Some typical values of the band gap are 0 eV for Nb6Sn5, 1.65 eV for La2SnSe5, 1.5 eV for Ti(SnO2)2 and 1.93 eV for Li2HgSnSe4.